| Compound | Band-gap energy (eV) |
|---|---|
| Gd3Ga5O12 | 5.7 |
| Ba2GdSbO6 | 4.46 |
| Gd | 0 |
| CsGdZnS3 | 3.7 |